Experimental results

compound	refractive index (measured)
LaAlO3 (R-3c, at 1240 nm)	2
Sr2SiO4 (P21/c, at 656 nm, middle principal value)	1.727
Sr0.68Ca0.32SiO3 (C2/c, at 589 nm, least principal value)	1.602
CuF2H4O2 (C2/m, powder, at 589 nm, middle principal value)	1.522
CsBr (Pm-3m, at 1000 nm, 293 K)	1.6779
SnPS3 (Pc, at 633 nm, greatest principal value)	3.0974
GaPO4 (P3121, along c)	1.611
Tl3AsS4 (Pnma, at 1553 nm, middle principal value)	2.599
NaP(HO)6 (P212121, at 589 nm, greatest principal value)	1.4818
Al0.618Ga0.382N (P63mc, at 632.8 nm, in the basal plane)	2.186
SiO2 (P3121, powder, at 589 nm, along c)	1.553
CaWO4 (I41/a, at 1600 nm, along c)	1.8975
PbIn6Te10 (P3221, at 2000 nm, along c)	3.12
CaCO3 (R-3c, at 590 nm, in the basal plane)	1.658
KClO3 (P21/m, powder, at 589 nm, least principal value)	1.408
BeO (P63mc, at 560 nm, wurtzite, in the basal plane, 295.55 K)	1.7201